Reported measurements

[measured] MnAs (Pnma): unit cell = a = 5.723 Å, b = 3.672 Å, c = 6.367 Å, 16.73 Å³ per atom
[measured] K3Bi (Fm-3m, powder): unit cell = a = 8.805 Å